The valence and conduction bands of barium monoselenide are separated by 3.7 eV.

Ba3In2O6 is a semiconductor whose band gap is around 2.8 eV.

Ba2AlSbS5 exhibits a band gap of 2.57 eV.

BaTa2V2O11 is a semiconductor whose band gap is about 2.36 eV.

For BaZnBO3F, the band gap is approximately 5.56 eV.

What is the band gap of Ba0.42Sr0.58Si2? It is 1.17 eV.

K2BaSnS4 has a band gap of 3.09 eV.

The band gap of barium sulphide (BaS) is 3.8 eV.

What is the band gap of BaRh2? It has none, as it is a metal.

It takes about 1.95 eV to lift an electron across the band gap of BaSrTa2(NO2)2.